Table 6. Bandgap of some solids
Material	Eg (eV)
FeGe	0
FeP2	0.37
NaFe(WO4)2	2.3
FePd3	0
NaIn0.9Fe0.1O2	2.8
LuFeO3	2.06
ZnFe2O4	1.9
Sr2FeNbO6	2.06
GdFeO3	2.21
Fe3Se4	0